Bandgap
- Sr2CuO3: 1.5 eV
- Ti0.995Cu0.005O2: 3.17 eV
- KZrCuS3: 1.4 eV
- CsCuPSe3: 2.44 eV